Laboratory data

compound, source, value [1e7 erg/cm3]
"FePt (P4/mmm, film): Uniaxial magnetic anisotropy constant Ku (easy axis along c, normal to the film) of L1_0 Fe45Ni15Pt40 (15 at.% Ni, replacing Fe), down from 3e7 erg/cm3 in Ni-free Fe60Pt40; chemical order also falls with Ni", lab-measured, 1